For Zn0.24Ga0.76N0.76O0.24, the band gap is 2.78 eV.

Nb5OPt3 has a band gap of 0 eV. It is a metal.